Laboratory data

[measured] ZnS (F-43m): pressure derivative of the bulk modulus = 4.4
[measured] PtAs2 (Pa-3, by x-ray diffraction under pressure, on a powder): pressure derivative of the bulk modulus = 3.62
[measured] RuBr3 (Pmmn, at room temperature, by high-pressure x-ray diffraction, on a powder): pressure derivative of the bulk modulus = 6.5
[measured] PrO2 (Fm-3m): pressure derivative of the bulk modulus = 4.8
[measured] SmFeO3 (Pnma, by x-ray diffraction under pressure, on a powder): pressure derivative of the bulk modulus = 4